The band gap of tetraindium triselenide (In4Se3) is about 0.65 eV.

Indium is a metallic conductor, and has no band gap.